La₅As₂S₉Cl₃ (Eg = 2.87 eV) is a semiconductor. CuPbAsS₃ is characterized by an energy gap of 1.33 eV. For CaPtAs, the energy gap is zero. Ba₂As₂S₅ is characterized by an energy gap of around 2.02 eV. In₃As₂P possesses an energy gap of 0.7 eV. UAs is a metal, with no energy gap.